It takes 4.18 eV to lift an electron across the band gap of SrNb2O6. With a band gap of about 4.24 eV, ScV0.1P0.9O4 is a wide-gap material. With a band gap of 2.88 eV, Bi2Mo3O12 is a semiconductor. AgSbO3 (ilmenite) (Eg = 2.4 eV) is a semiconductor. ThSO's band gap is around 2.22 eV. The valence and conduction bands of Hg2Ta2O7 are separated by about 1.8 eV.